| Crystal | $E_g$ (eV) |
|---|---|
| Fe2Mo3O8 | 1.0 |
| Mo8Ga41 | 0 |